E_g(CsZnGdTe₃) = 2.12 eV.

The band gap of Cs₃ZnI₅ is 4.33 eV.

Li₂ZnGeSe₄ is a semiconductor with a band gap of 2.5 eV.

For CeZn, the band gap is zero.

Zn₃WN₄ possesses a band gap of 4.0 eV.

ZnCd₃O₄ possesses a band gap of 2.8 eV.

Zn₄B₆O₁₃ has a wider band gap (5.8 eV) than Sr(ZnSb)₂ (0.27 eV).

E_g(Li0.5Zn0.5Ge1.5Ga0.5N3) = 3.27 eV.

Zn₂In₂S₅ is a semiconductor with a band gap of 2.62 eV.